Band gap
- RbIO3: 4.0 eV
- AgIO4: 1.69 eV
- Rb2TeI6: 1.43 eV
- TlInGe2Se6: 2.38 eV
- GaInP2: 1.9 eV
- Al1.04In0.96P2: 2.3 eV
- LiBa2InS4: 3.05 eV
- InS: 1.9 eV
- Na2In2GeS6: 3.17 eV
- LiInSe2: 2.86 eV